For Ba0.75Sr1.25ZnWO6, the bandgap is 3.58 eV.

What is the bandgap of AuZn? It has none, as it is a metal.

Ag5Zn8 has a bandgap of 0 eV. It is a metal.

What is the bandgap of Cu2ZnSiTe4? It is about 1.47 eV.

For Li2ZnGeS4, the bandgap is around 4.07 eV.

The bandgap in ZnSnP14 amounts to 1.6 eV.